formula	unit cell (experimental)
MgCr2O4 (Fd-3m)	a = 8.34 Å
CsSm2Ag3Te5 (Cmcm, 293 K)	a = 4.58 Å, b = 16.25 Å, c = 18.65 Å, 31.5 Å³ per atom